Experiment gives CeTl2P2S7 (P21/c, 175 K) a unit cell of 25.06 Å³ per atom.
Experiments find that CuHgH13C6N5Cl2 (C2/c, 293 K) has a unit cell of 11.54 Å³ per atom.
Experiment gives ZrS3 (P21/m) a unit cell of a = 5.124 Å, b = 3.624 Å, c = 8.98 Å.
Experiments find that RhSbO4 (P42/mnm) has a unit cell of a = 4.622 Å.
Experiments find that BaPd5 (P6/mmm, powder) has a unit cell of a = 5.503 Å, c = 4.351 Å.
Experiment gives Fe2.81Al0.08O4 (Fd-3m) a unit cell of a = 8.383 Å.
Experiment gives ZnFe2O4 (Fd-3m, nanostructure) a unit cell of a = 8.45 Å.
Experiments find that Ba3ZrRu2O9 (P63/mmc) has a unit cell of a = 5.783 Å, c = 14.251 Å, 13.76 Å³ per atom.
Experiment gives RhO2 (P42/mnm, powder) a unit cell of a = 4.487 Å, c = 3.089 Å.
Experiment gives NaOH (Cmcm, 294 K) a unit cell of b = 11.378 Å.
Experiment gives Ba2YbPaO6 (Fm-3m, powder) a unit cell of a = 8.678 Å.
Experiment gives Ba2FeBiS5 (Pnma, 293 K) a unit cell of a = 12.121 Å, b = 8.913 Å, c = 8.837 Å, 26.52 Å³ per atom.
Experiments find that CaYNb2O7 (Fd-3m, powder, 4 K) has a unit cell of a = 10.305 Å.
Experiment gives Ti2Cu2.93Ag0.07 (P4/nmm, doped, tetragonal Ti2Cu3) a unit cell of a = 3.138 Å, c = 14.064 Å.
Experiment gives TaW (Im-3m) a unit cell of a = 3.23 Å.
Experiments find that Tl2CdSnTe4 (I-42m) has a unit cell of c = 7.217 Å.